Experimental results

formula	value (lab-measured) [cm-1]
PbBrF (P4/nmm): Room-temperature frequency of the fluorine-only B1g Raman mode of PbFBr with nominally 75% of Br replaced by I; it lies between the 221 cm-1 of pure PbFBr and the 206 cm-1 of PbFI	211.5
NiO (Fm-3m, film, 10 nm, 15 K): In-plane polarized zone-centre TO phonon (the strong, upper component of the magnetically split pair) of NiO at -0.36% biaxial (001) strain (negative is compressive), at about 15 K; hardened from 404.5 cm-1 in a relaxed film	414.4
Bi (R-3m, 295 K): Raman frequency of the host-like Bi-Bi Eg mode with 10% of the Bi replaced by Sb, at room temperature	72.947
Te (P3221): Far-infrared photoconductivity peak for exciting a hole from the shallow acceptor in tellurium toward the valence band; tentatively assigned to Bi or Sb, and much stronger in crystals doped with either	11